Band gap
- V₅Al₈: 0 eV
- chromium aluminium carbide (Cr₂AlC): 0 eV
- V₃Al: 0 eV
- Al₂Cu: 0 eV